Values from experiment

## GaSe (P63/mmc, nanostructure, 1 layer, cathodoluminescence)
Measured results
optical gap: 3.3 eV

## WSe2 (P63/mmc, film, 1 layer, optical absorption edge)
Measured results
optical gap: 1.6 eV

## Li2ZrTeO6 (R3, at an unstated temperature)
Measured results
optical gap: 4.1 eV

## C3H7NO2S (P212121, powder, UV transmission in KBr pellet)
Measured results
optical gap: 4.6 eV

## PbTe0.9996I0.0004 (Fm-3m, diffuse reflectance (DRIFTS), 295 K)
Measured results
optical gap: 0.3 eV